Rb4GeP4Se12
Band gap: 2.0 eV

Pb2Ge(SeO3)4
Band gap: 4.1 eV

Zn0.33Cd0.67Se
Band gap: 1.99 eV

Ba2InSbSe5
Band gap: 1.92 eV

Cu2.09Zn1.06Ge0.95Se4
Band gap: 1.31 eV

K3Rb3Zn4Sn3Se13
Band gap: 2.6 eV

FeAsSe
Band gap: 0.6 eV

GeS0.15Se0.85
Band gap: 1.21 eV

Li3Ge3Se6
Band gap: 2.08 eV

Na0.35K0.65AsSe2
Band gap: 2.01 eV